Going from Sr2GaO3CuS to SrY2S4, the band gap rises from 2.43 eV to 3.1 eV. The valence and conduction bands of Sr0.25Pb1.75GeSe4 are separated by 1.45 eV. Consider tristrontium magnesium disilicate, which has a band gap of 5.96 eV. The valence and conduction bands of SrEr2S4 are separated by about 3.54 eV. Consider strontium bismuth niobate (SrBi2Nb2O9), which has a band gap of 3.43 eV. Sr3SbN has a band gap of 1.15 eV. It takes 1.29 eV to lift an electron across the band gap of SrCd2P2. The band gap is 3.52 eV in Sr2ZnSn2OS6, against 3.12 eV in Sr0.97La0.03TiO3.